For CePtAl3, the bandgap is zero.

What is the bandgap of AlSb? It is around 1.6 eV.

AlFe is a metal, with no bandgap.

Another example is AlP, with a bandgap of approximately 2.45 eV.